Q: What unit cell has been measured for GaCuSnS4 (I-4, nanostructure)?
A: a = 5.42 Å.

Q: What unit cell has been measured for Sc0.75Y0.25Al3 (Pm-3m)?
A: a = 4.14 Å.